The gap is 1.07 eV for Cs2ZnGe3Te8, 2.57 eV for CsCdDySe3, 1.87 eV for CsSnCl0.3Br2.7 and 2.3 eV for CsSn0.28Ge0.72Br3.